The band-gap energy is 2.49 eV for BaAu2S2, 6.6 eV for BaSi2O2N2, 1.3 eV for BaSi2 and 4.43 eV for BaMoO4.